Laboratory data

As measured, Co2FeSi (Fm-3m, full Heusler L21) is found to have a saturation moment per atom of 1.5 μB.
As measured, Co1.21V1.79O4 (Fd-3m) is found to have a saturation moment per atom of 0.22 μB.
As measured, Co0.25Pt0.75 (Pm-3m) is found to have a saturation moment per atom of 0.7 μB.
As measured, HoCo2B2C (I4/mmm, polycrystal) is found to have a saturation moment per atom of 1.2 μB.